Experimental results

| compound | value [cm-1/%], measured |
|---|---|
| P (Cmce, few layer, black phosphorus (orthorhombic, puckered layers)): uniaxial strain coefficient (not pressure), Ag2, zigzag tensile, magnitude | 2.73 |